Measured properties

Sr3DyRhO6 (R-3c, powder) | experimental | unit cell a = 9.763 Å, c = 11.345 Å
CrBH6C4N2F5 (C2/c, 300 K) | experimental | unit cell 12.16 Å³ per atom
BaSn0.92Sb0.08O3 (Pm-3m) | experimental | unit cell a = 4.132 Å
MgV2O5 (Cmcm) | experimental | unit cell c = 11.02 Å
BeAl2O4 (Pnma) | experimental | unit cell c = 4.428 Å
ZrMo (Im-3m) | experimental | unit cell a = 3.34 Å
Xe (P63/mmc, film, 26 K) | experimental | unit cell c = 7.09 Å
H7C5O2 (Pbcn, 298 K) | experimental | unit cell a = 9.12 Å, b = 9.359 Å, c = 11.817 Å, 9.01 Å³ per atom
Fe0.98Te0.7Se0.3 (P4/nmm) | experimental | unit cell a = 3.8 Å
H13PtC6SNCl2O2 (P-1, 296 K) | experimental | unit cell 11.41 Å³ per atom
Ag2NClO3 (Pnma) | experimental | unit cell a = 6.657 Å, b = 5.111 Å, c = 12.489 Å, 15.18 Å³ per atom
C10Mn2O10 (C2/c, powder, 298 K) | experimental | unit cell b = 7.102 Å
BaHBr (P4/nmm) | experimental | unit cell a = 4.564 Å, c = 7.428 Å, 25.79 Å³ per atom
H13C6NCl2 (P212121, 200 K) | experimental | unit cell a = 6.009 Å, b = 10.118 Å, c = 14.353 Å, 9.92 Å³ per atom
Ag5P(S2Cl)2 (Amm2, 296 K) | experimental | unit cell a = 7.44 Å, b = 11.17 Å, c = 6.3 Å
Gd3Ga3Al2O12 (Ia-3d, 295 K) | experimental | unit cell a = 12.271 Å
CeAlSi0.4Ge0.6 (I41md) | experimental | unit cell a = 4.269 Å, c = 14.648 Å
La0.8Pb0.2MnO3 (R-3c) | experimental | unit cell a = 5.502 Å, c = 13.293 Å
AlF3 (R32) | experimental | unit cell a = 4.916 Å, c = 12.454 Å, 10.86 Å³ per atom
Au0.90Fe0.10 (Fm-3m, 300 K) | experimental | unit cell a = 4.056 Å
FePt (P4/mmm) | experimental | unit cell a = 2.724 Å, c = 3.72 Å
ScSi2 (P6/mmm) | experimental | unit cell a = 3.66 Å, c = 3.87 Å, 14.97 Å³ per atom
CaC2 (I4/mmm) | experimental | unit cell a = 3.89 Å, c = 6.38 Å
Gd2SeO2 (P-3m1, 300 K) | experimental | unit cell c = 6.92 Å
CuF2 (P21/c) | experimental | unit cell 11.57 Å³ per atom
Sr0.94Mn0.86Te1.14O6 (P312, 300 K) | experimental | unit cell a = 5.091 Å, c = 5.384 Å
CoAl2O4 (Fd-3m, nanostructure) | experimental | unit cell a = 8.111 Å
RbPO3 (P21/c) | experimental | unit cell b = 4.228 Å
Ca9Cd4.06Bi9 (Pbam, 120 K) | experimental | unit cell c = 4.723 Å
C6H8N8O8 (C2/m, 294 K) | experimental | unit cell a = 12.194 Å, b = 9.883 Å, c = 5.213 Å
Pb0.94Sr0.06Zr0.52Ti0.48O3 (P4mm, tetragonal perovskite, 300 K) | experimental | unit cell a = 4.041 Å, c = 4.129 Å
Y6Al4Pt13 (Im-3m, 293 K) | experimental | unit cell a = 9.442 Å, 18.30 Å³ per atom